PbTb₂Te₄ exhibits a band gap of 0.49 eV.

What is the band gap of CsZnGdTe₃? It is 2.12 eV.

Bi2Te1.5S1.5 possesses a band gap of around 0.2 eV.

GeBi₄Te₇ has a band gap of 0.21 eV.

Take the band gap of ZnSe0.5Te0.5 to be 2.3 eV.

TmTe has a 0.3 eV band gap.